The energy gap is 0 eV for metallic lead and 0 eV for YPd2Pb.